IrOsY
Bandgap: 0 eV

LaIr5
Bandgap: 0 eV

IrSi3As3
Bandgap: 1.2 eV

ErIr4B4
Bandgap: 0 eV

iridium(IV) selenide (IrSe2)
Bandgap: 1.0 eV

CuIr2S4
Bandgap: 0.15 eV

EuIr2
Bandgap: 0 eV

La3Ir3O11
Bandgap: 0.06 eV

Ir2Sc
Bandgap: 0 eV

TaIrSn
Bandgap: 2.4 eV